Values from experiment

[measured] Er (P63/mmc, conical, k = (0, 0, 5/21), by neutron diffraction, on a single crystal, at low temperature): magnetic order = ferromagnetic
[measured] RbFeO2 (Pbca, with nearest Fe neighbours antiparallel, at 10 K, by neutron diffraction, on a powder): magnetic order = antiferromagnetic